composition	unit cell (measured)
C25H18N4S2 (P-1, 200 K)	10.71 Å³ per atom
Li3Fe2As3O12 (P21/c)	11.73 Å³ per atom
K1.2Rb0.8PdC2 (P-3m1, 295 K)	a = 5.212 Å, c = 5.286 Å
FeH8Cl2O4 (P21/c, 120 K)	11.01 Å³ per atom
ZnO (P63mc, powder, wurtzite)	a = 3.25 Å, c = 5.207 Å
Zn3P2Pb3WO14 (P321, 293 K)	a = 8.415 Å, c = 5.17 Å, 13.79 Å³ per atom
LiAlGeO4 (R-3)	a = 13.768 Å, c = 9.192 Å, 11.98 Å³ per atom
CdH7C5NCl2O2 (P212121, 268 K)	a = 6.324 Å, b = 7.415 Å, c = 19.243 Å, 12.53 Å³ per atom
HfPt3 (P63/mmc)	a = 5.636 Å, c = 9.208 Å, 15.83 Å³ per atom
Nd4Te3N2 (Pnma)	a = 7.306 Å, b = 11.596 Å, c = 11.315 Å
CaNb2O6 (Pbcn, powder)	a = 14.981 Å, b = 5.749 Å, c = 5.224 Å
FeH7C2PO8 (P21/c, 130 K)	8.67 Å³ per atom
AgBi2S3Cl (P21/m)	a = 7.765 Å, b = 3.999 Å, c = 10.829 Å
PbSe0.503S0.497 (Fm-3m)	a = 6.048 Å
Co2N (Pnnm, powder)	b = 4.332 Å
SrZnPF (P4/nmm)	c = 9.011 Å
Nd2Zn3Ge6 (Cmcm, 293 K)	a = 5.909 Å, b = 24.619 Å, c = 5.906 Å, 19.53 Å³ per atom
C7H4BrNO (P-1, 153 K)	11.17 Å³ per atom
NaNbCu2S4 (Ama2, 150 K)	a = 7.406 Å, b = 18.313 Å, c = 5.522 Å, 23.40 Å³ per atom
CoAs (Pnma)	a = 5.286 Å, b = 3.488 Å, c = 5.867 Å, 13.52 Å³ per atom
LiOH (P4/nmm, powder, 298 K)	a = 3.553 Å, c = 4.348 Å
KCu3S2ClO9 (Pna21)	a = 9.741 Å, b = 12.858 Å, c = 7.001 Å, 13.70 Å³ per atom
BaLi2Mg2Ge2 (R-3m, 298 K)	a = 4.607 Å, c = 26.14 Å
Mn1.12In1.88O4 (Fd-3m, 295 K)	a = 9.001 Å